Measured properties

When LaB6 (Pm-3m, for the 1s line, counted from the Fermi level, at 10 K, by x-ray photoemission, on a single crystal, for B) is measured, the core-level binding energy is 188.2 eV. When NiS (P63/mmc, for the 2p3/2 line, counted from the Fermi level, at room temperature, by x-ray photoemission, on a polycrystal, for Ni) is measured, the core-level binding energy is 853.4 eV.